Some typical values of the band-gap energy are 1.5 eV for LaZnPO and 0.98 eV for La0.92Bi1.08S3.